| Material | Band gap (eV) |
|---|---|
| Ba1.764H2.529I | 3.1 |
| TlPb2Br3I2 | 2.53 |